U₃F₁₂(H₂O) is characterized by a band gap of about 3.8 eV.

Alane (AlH₃) is characterized by a band gap of about 3.72 eV.

For InOOH, the band gap is approximately 3.7 eV.

Ca₅Bi₂(NH)₂ ($E_g$ = 0.94 eV) is a semiconductor.

The accepted value for the band gap of C₄H₁₀N₂O₄ is 5.1 eV.

H₂ is characterized by a band gap of 15.0 eV.

The accepted value for the band gap of Bi₂O₂(OH)(NO₃) is around 3.24 eV.

Magnesium cobalt hydride (Mg₂CoH₅) possesses a band gap of 2.0 eV.

Yttrium(III) hydride (YH₃) and GdBrH₂ have band gaps of 2.45 and 2.66 eV, respectively.